Barium yttrium tantalate (Ba₂YTaO₆) possesses a band gap of around 4.6 eV. Mg₃Pb₃TeP₂O₁₄ (Eg = 4.96 eV) is a wide-gap material.